The gap of Nb0.6Ir0.4 is 0 eV, as it is metallic.

Ir₃Si₅ is a semiconductor. Its gap is approximately 1.2 eV.

Iridium disulfide (IrS₂) is known to have a gap of 0.9 eV.

Ir₄Lu₅Si₁₀ is a metallic conductor, and has no gap.